The gap in CsBe2BO3F2 amounts to 8.23 eV. Vanadium monoboride (VB) is a metal, with no gap. What is the gap of dimanganese boride (Mn2B)? It has none, as it is a metal. The gap in copper metaborate amounts to around 4.0 eV.